The conduction band of CsCuPSe3 lies 2.44 eV above its valence band. The conduction band of CuIn2Se3.5 lies about 1.22 eV above its valence band. The valence and conduction bands of Cu1.85Zn0.66Cd0.44SnS4.1 are separated by 1.41 eV. The band gap of KHfCuS3 is approximately 1.7 eV.